Band gap
- LuBi: 0 eV
- MgYb2S4: 2.5 eV
- Mg2GeSe4: 2.02 eV
- Ba1.9Eu0.1MgSi2O7: 6.89 eV
- LaMg0.6667Ta0.3333O3: 4.6 eV
- MgAgSb: 0.16 eV